Gap
- Cu2BaSiSe4: 2.62 eV
- UAl2Si2: 0 eV
- SiH0.8O0.1Cl0.1: 2.53 eV
- Y6Si2.5S14: 2.4 eV
- PrAu2Si2: 0 eV
- CaIrSi3: 0 eV